Bandgap
- Mn3P: 0 eV
- LiNiPO4: 5.1 eV
- SrPt3P: 0 eV
- Rh2P: 0 eV
- ZnP2 (P41212): 2.21 eV
- LuNi4P2: 0 eV